[experimental] CaGeO3 (P-1, 298 K): formation enthalpy = -1280 kJ/mol